composition & method & band gap [eV] \\
\hline
KBiS2 (R-3m, powder, diffuse reflectance) & experiment & 1.55 \\